Reported measurements

| composition | refractive index, experimental |
|---|---|
| RbIO4 (I41/a, powder, at 589 nm, along c) | 1.6 |
| ZnSb (Pbca, along a) | 4.5 |
| KH2PO4 (I-42d, powder, at 589 nm, in the basal plane) | 1.5 |
| Ca5P3O12F (P63/m, powder, at 589 nm, along c) | 1.6 |
| PbWO4 (P21/c, at 589 nm, least principal value) | 2.3 |
| CaNb2O6 (Pbcn, along a) | 2.1 |
| CsI (Pm-3m, at 1000 nm, 293 K) | 1.8 |
| Cs2CrO4 (Pnma, powder, at 589 nm, least principal value) | 1.8 |